Values from experiment

## TlCaZrF7 (Cmcm, powder)
Measured results
unit cell: b = 11.165 Å

## LiIn2CuSe4 (I-42d)
Measured results
unit cell: a = 5.85 Å

## Mn2Sn (P63/mmc)
Measured results
unit cell: a = 4.404 Å, c = 5.529 Å, 15.48 Å³ per atom

## DyFeC2 (Amm2, polycrystal)
Measured results
unit cell: a = 3.597 Å, b = 4.553 Å, c = 5.993 Å

## La3Si2Cl3O7 (P21, 293 K)
Measured results
unit cell: 16.28 Å³ per atom

## KCN (Pmmn, powder, 5 K)
Measured results
unit cell: c = 5.257 Å

## Co19Cr19Cu9Fe19Ni34 (Fm-3m, fcc solid solution)
Measured results
unit cell: a = 3.576 Å

## Cu3Sb0.92In0.08Se4 (I-42m, 98.6% dense)
Measured results
unit cell: a = 5.653 Å, c = 11.254 Å

## Zn2Nd3Sb3O14 (R-3m, powder, tripod kagome, rhombohedral pyrochlore derivative, hexagonal setting, 300 K)
Measured results
unit cell: a = 7.462 Å, c = 17.363 Å

## CsSb4F13 (I4/m)
Measured results
unit cell: a = 9.639 Å, c = 6.785 Å, 17.51 Å³ per atom

## V5O9 (P-1)
Measured results
unit cell: b = 7.005 Å

## PuRh3 (Pm-3m)
Measured results
unit cell: a = 4.009 Å, 16.11 Å³ per atom

## Ti5Si2.384Al0.616 (P63/mcm)
Measured results
unit cell: a = 7.499 Å, c = 5.182 Å

## ZrS0.5Se1.5 (P-3m1)
Measured results
unit cell: c = 6.07 Å

## C4H8O5N2 (P21/c, 200 K)
Measured results
unit cell: 9.06 Å³ per atom

## NbInTe2O8 (Pca21, 298 K)
Measured results
unit cell: a = 7.636 Å, b = 10.83 Å, c = 7.656 Å, 13.19 Å³ per atom